The energy gap of CsMgCl3 is 8.5 eV. Mg2Ge0.4Si0.6 is a semiconductor whose energy gap is around 0.75 eV.